RbF has a wider energy gap (10.3 eV) than GdSF (2.53 eV). The energy gap in LiSrAlF6 amounts to 10.4 eV. It takes approximately 2.2 eV to lift an electron across the energy gap of CF0.5. For BaF2, the energy gap is 10.59 eV. LiF has an energy gap of around 13.7 eV.